Some typical values of the gap are 0 eV for Ta2Se, 1.97 eV for Nb0.78Ta0.22CuO3, 0 eV for Ta2N, 0 eV for SbTa3, 0.33 eV for Tb4Ti(SeO)4, 3.27 eV for TbCrO3, 0 eV for Tb, 4.0 eV for TbTaO4, 0 eV for TbMo6Se8 and 2.0 eV for TbO2.